Measurements on NbTa (Im-3m, McMillan) yield an electron–phonon coupling constant of 0.78.
By experiment, one obtains for NbTaTi (Im-3m, McMillan) an electron–phonon coupling constant of 0.91.